Li2O has a wider bandgap (8.0 eV) than Ce2TeO2 (2.1 eV).